The conduction band of dieuropium trioxide (Eu2O3) lies about 4.3 eV above its valence band. Consider NaEr(MoO4)2, which has a band gap of about 3.69 eV. Er2Fe3Si5 has no band gap: it is a metal. It takes 2.42 eV to lift an electron across the band gap of RbEr2AsS7. ErPdSb is a narrow-gap material. Its band gap is 0.28 eV. ErPd2Sn has no band gap: it is a metal. It takes about 3.08 eV to lift an electron across the band gap of Er3GaS6. For dierbium trisulfide (Er2S3), E_g = 2.58 eV. EuErCuS3 is a semiconductor whose band gap is about 1.93 eV. DyMo6S8 is metallic, so its band gap is 0 eV.